Gap
- ScMo6S8: 0 eV
- ScCuCa0.01O2: 3.91 eV
- copper scandium oxide: 3.5 eV
- ScV0.4P0.6O4: 3.61 eV
- ScRh2: 0 eV
- cerium scandate (CeScO3): 2.91 eV